| Compound | Gap (eV) |
|---|---|
| CaPd2Ge2 | 0 |
| Na2In2GeS6 | 3.17 |